Laboratory data

[experimental] CeNi0.80Bi2.03 (P4/nmm, in the basal plane, 300 K): resistivity = 220 μΩ cm
[experimental] Zn (P63/mmc, in the basal plane, at 273 K, on a single crystal): resistivity = 5.39 μΩ cm
[experimental] CeNiAsO (P4/nmm, polycrystal, 300 K): resistivity = 390 μΩ cm
[experimental] CsNi2Se2 (I4/mmm, along c, 300 K): resistivity = 572 μΩ cm